AlPtU has a forbidden gap of 0 eV. It is a metal. Going from LiAlB14 to CuAlGaO4, the forbidden gap rises from 1.82 eV to 1.87 eV. CuAlBr4 has a 4.39 eV forbidden gap. CaGdAlO4 (Eg = 4.5 eV) is a wide-gap material. Take the forbidden gap of AgAlP2Se6 to be approximately 2.42 eV.